How wide is the bandgap in GaInO3? It's 3.3 eV.

BaIn2Se4's bandgap is 2.62 eV.

ZnIn2S4 (hexagonal) is a semiconductor with a bandgap of 2.29 eV.

Going from Ba4In8Sb16 to copper indium diselenide (CuInSe2), the bandgap rises from 0.1 eV to 1.02 eV.

LuIn3 has a bandgap of 0 eV. It is a metal.